| Crystal | $E_g$ (eV) |
|---|---|
| KCa2Fe4As4F2 | 0 |
| BaFe2As2 | 0 |
| FeB | 0 |
| FeAs | 0 |
| FePd3 | 0 |
| FeGa2.634Al0.366 | 0.4 |
| BaZr0.84Fe0.16O3 | 3.0 |
| CuFeS2 | 0.53 |
| SrGa2O4 | 4.7 |
| Eu2Ga3Ir | 0 |